Measured properties

composition & method & unit cell \\
\hline
Nb2CSe2 (P-3m1) & experiment & a = 3.33 Å \\
NaSc1.5Sb0.5O4 (Pnma, 298 K) & experiment & a = 9.448 Å, b = 3.134 Å, c = 11.136 Å \\
YMn0.97Fe0.03O3 (P63cm, doped, hexagonal) & experiment & a = 6.144 Å, c = 11.372 Å \\
GeTe (R3m, powder, rhombohedral distorted rocksalt, hexagonal setting, 309 K) & experiment & a = 4.165 Å, c = 10.67 Å \\
FeB (Pnma, polycrystal) & experiment & b = 2.952 Å \\
C6H7O4Br (P21, 173 K) & experiment & 10.81 Å³ per atom \\
Mg2CuV2O8 (P21/c) & experiment & a = 6.167 Å, b = 8.172 Å, c = 6.4 Å \\
C5H10O3N2 (P21/c, 296 K) & experiment & 8.90 Å³ per atom \\
LiH2C2O3 (Cc, 120 K) & experiment & 9.27 Å³ per atom \\
Ba5Ru2Cl2O9 (P63/mmc) & experiment & a = 5.851 Å, c = 25.009 Å, 20.60 Å³ per atom \\
CrBr3 (R-3, rhombohedral BiI3-type) & experiment & a = 6.302 Å \\
MgH1.4F0.6 (P42/mnm, rutile solid solution, tetragonal, 300 K) & experiment & a = 4.559 Å, c = 3.034 Å \\
NdCuSb2 (P4/nmm) & experiment & a = 4.29 Å, c = 10.067 Å \\
Sr2Mn3As2O2 (I4/mmm, powder) & experiment & a = 4.142 Å, c = 18.818 Å \\
W0.747Re0.253 (Im-3m) & experiment & a = 3.143 Å \\
HC4SBr3 (Pna21, 91 K) & experiment & a = 12.453 Å, b = 3.972 Å, c = 28.846 Å, 19.82 Å³ per atom \\
GaI3 (P21/c) & experiment & 41.08 Å³ per atom \\
SmTaO4 (C2/c, powder) & experiment & c = 5.093 Å \\
NiFe3N (Pm-3m, film, 20 nm) & experiment & a = 3.789 Å \\
PaPt3 (P63/mmc, powder) & experiment & a = 5.704 Å, c = 4.957 Å \\
Tb2Ni0.90Si2.94 (P6/mmm, 295 K) & experiment & a = 3.968 Å, c = 4.054 Å \\
Sn (I41/amd, 298 K) & experiment & a = 5.832 Å, c = 3.181 Å, 27.05 Å³ per atom \\
BiTe (Fm-3m) & experiment & a = 6.47 Å, 33.85 Å³ per atom \\
Ca4Bi6O13 (Amm2, powder) & experiment & a = 7.231 Å \\
UFeO4 (Pbcn) & experiment & a = 4.888 Å, b = 11.937 Å, c = 5.11 Å, 12.42 Å³ per atom \\
Cd2.88In0.12As2 (I41/acd, doped, tetragonal, 300 K) & experiment & a = 12.663 Å, c = 25.466 Å \\
Te0.923Se0.077 (P3221, nanostructure) & experiment & a = 4.454 Å, c = 5.874 Å \\
Sr8Li2B22H2O43 (P-1, 293 K) & experiment & 10.34 Å³ per atom \\
SiH8N2F6 (P63mc, 290 K) & experiment & a = 5.896 Å, c = 9.599 Å, 8.50 Å³ per atom \\
Ce2In8Co (P4/mmm) & experiment & a = 4.64 Å, c = 12.251 Å, 23.98 Å³ per atom \\
CuH6C6O2 (C2/c, 273 K) & experiment & 10.28 Å³ per atom \\
NdFeTeO6 (P-3, powder) & experiment & a = 5.17 Å \\